Values from experiment

## PrScGe (I4/mmm, polycrystal, 2 K)
Lab-measured results
saturation moment per atom: 0.78 μB

## SrRuO3 (Pnma, film, distorted perovskite, pseudocubic description, 10 K)
Lab-measured results
saturation moment per atom: 0.25 μB

## Sm2NiMnO6 (P21/c, polycrystal, 5 K)
Lab-measured results
saturation moment per atom: 0.51 μB

## Y2Co12As7 (P63/m, powder, 1.8 K)
Lab-measured results
saturation moment per atom: 0.18 μB

## CrNb3S6 (P6322, hexagonal Nb3CoS6 type, 2 K)
Lab-measured results
saturation moment per atom: 0.32 μB

## UGe2 (Cmmm, 2 K)
Lab-measured results
saturation moment per atom: 0.47 μB

## BiCu3Cr4O12 (C2/m, powder, A-site ordered quadruple perovskite, low-temperature charge-disproportionated phase)
Lab-measured results
saturation moment per atom: 0.25 μB

## EuNi5As3 (Cmcm, orthorhombic LaCo5P3-type)
Lab-measured results
saturation moment per atom: 0.82 μB